Energy gap
- Ba2AsSbSe5: 1.43 eV
- BaIn2O4: 2.8 eV
- BaTi2O5: 3.4 eV
- Ba2InO3F: 4.28 eV
- BaFe2Al9: 0 eV
- Ba4Hf1.056Zr2.944S12: 1.88 eV